Cu2ZnSnS1.84Se2.16
Energy gap: 1.27 eV

YbNiSn
Energy gap: 0 eV

Cu2BaSnS4
Energy gap: 1.95 eV

Ni2SnU2
Energy gap: 0 eV

Sn3Se5S
Energy gap: 1.41 eV

Ce3Sn7
Energy gap: 0 eV

Ge0.914Sn0.086
Energy gap: 0.59 eV

In3Sn
Energy gap: 0 eV

UCu2Sn
Energy gap: 0 eV

SnSe0.87S0.1I0.03
Energy gap: 0.93 eV